Measured properties

- LaH3 (Fm-3m, at an unstated temperature, by reflectance and transmittance measurements, on a film): optical gap (measured) 1.87 eV
- C16H22Cl6F2N2Sn (P-1): optical gap (measured) 4.24 eV
- In1.85Zn0.15O3 (Ia-3, nanostructure, UV-visible absorption): optical gap (measured) 3.93 eV
- LiAsSe2 (Cc, at an unstated temperature): optical gap (measured) 1.06 eV
- Cd3As2 (I41/acd, infrared reflectivity, 5 K): optical gap (measured) 0.08 eV
- Sr2NiTeO6 (C2/m, from a Tauc plot for direct transitions, at 298 K, by diffuse reflectance, on a powder): optical gap (measured) 3.71 eV
- TiS3 (P21/m, rounded literature value): optical gap (measured) 1.0 eV
- Na2CaV4O12 (P4/nbm, at an unstated temperature, on a polycrystal): optical gap (measured) 2.92 eV
- CsPb2Br5 (I4/mcm, tetragonal layered, UV-vis absorption): optical gap (measured) 3.4 eV
- Ga2O3 (C2/m, the energy of the lowest exciton, at an unstated temperature, by spectroscopic ellipsometry, on a single crystal): optical gap (measured) 4.92 eV
- Zn0.97Zr0.03O (P63mc, nanostructure, UV-Vis): optical gap (measured) 3.39 eV
- WS2 (R3m, film, 1 layer, micro-photoluminescence peak, 295 K): optical gap (measured) 1.95 eV
- Fe(IO3)3 (P63, taken as an indirect gap, at an unstated temperature, by optical absorption): optical gap (measured) 2.1 eV
- Ca3V2O8 (R3c, powder, UV-vis diffuse reflectance onset): optical gap (measured) 3.55 eV
- Cr2CdS4 (Fd-3m, optical absorption edge at room temperature): optical gap (measured) 1.57 eV
- C16H10N2O2 (P21/c, film, UV-vis absorption edge): optical gap (measured) 1.7 eV